Table 2. Forbidden gap of some solids
Material	$E_g$ (eV)
yttrium aluminum garnet (Y₃Al₅O₁₂)	6.5
Y₂Mo₄O₁₅	3.5
yttrium palladium bismuthide (YPdBi)	0.1
Y₃Pt₄Ge₁₃	0